Reported measurements

compound, source, value [A per unit carbon fraction x]
"Fe2N (P-31m, powder, 295 K): Slope dc/dx of the hexagonal c lattice constant as carbon replaces nitrogen in epsilon-Fe2(N1-xCx)1-z at fixed total interstitial content, x being the carbon fraction of the interstitial atoms (up to about 0.3). Negative means c shrinks; a is largely unaffected", lab-measured, -0.057